Ba2Mg(BO2)6 is an insulator whose band gap is about 6.97 eV. CeMg3 is a metallic conductor, and has no band gap.